Table 9. Gap of some solids
Material	$E_g$ (eV)
Rb₂Hg₃Sn₂S₈	2.4
BaZr0.8Sn0.2O3	4.5
Sr₂SnSe₃F₂	2.24
SnB₂O₃F₂	5.1
Rb₂Sn₄S₉	2.56
IrSn₂	0